Consider CsSbS6, which has a band gap of 2.25 eV. It takes approximately 1.1 eV to lift an electron across the band gap of Na3Sb. Sn2SbS1.5Se0.5I3 exhibits a band gap of about 1.55 eV. Ba4In8Sb16's band gap is around 0.1 eV.